Reported measurements

Mn2AlB2 (Cmmm, powder, 2 K): Net saturation moment at 2 K, averaged over Mn and Fe atoms, with 50% of the Mn replaced by Fe by measurement -> value 0.454 muB per transition-metal atom
Mn3Ga (P63/mmc, polycrystal, 5 K): Net saturation moment at 5 K, averaged over Mn and Fe atoms, of hexagonal Mn2.9Ga with Fe replacing 40% of the Mn (not Ga) by measurement -> value 1.05 muB per transition-metal atom
Mn3Ga (P63/mmc, polycrystal, 5 K): Net saturation moment at 5 K, averaged over Mn and Fe atoms, of hexagonal Mn2.9Ga with Fe replacing 10% of the Mn (not Ga) by measurement -> value 0.04 muB per transition-metal atom